Some typical values of the forbidden gap are 0 eV for MoP₂, 2.28 eV for Cd₂P₂Se₆, 0 eV for TiOsP, 0 eV for Nb₃P, 2.22 eV for Cu₆PS₅Cl, 1.35 eV for InP, 0.9 eV for CuGe₂P₃, 0 eV for Ca₂Cu₆P₅, 2.44 eV for CsCuPSe₃ and 1.91 eV for GaAs0.6P0.4.